The bandgap is 3.6 eV for Na2Nb4O11 and 3.12 eV for Na2SrSnS4.